The band gap of Cs4CuSb2Cl12 is around 1.0 eV.

What is the band gap of Ga0.878In0.122As0.113Sb0.887? It is 0.58 eV.

The valence and conduction bands of Sn2SbS1.8Se0.2I3 are separated by about 1.6 eV.

RhAsSb is characterized by a band gap of approximately 0.4 eV.

Another example is Sr2GaSbO6, with a band gap of around 3.83 eV.

AgSbO3 (ilmenite) is a semiconductor with a band gap of about 2.4 eV.

Cs3Bi0.4Sb1.6Br9 has a 2.47 eV band gap.

The band gap of CoSb2 is around 0.17 eV.

Tl3SbS3 has a 1.8 eV band gap.

Sb2Se1.5Te1.5 has a band gap of approximately 0.09 eV.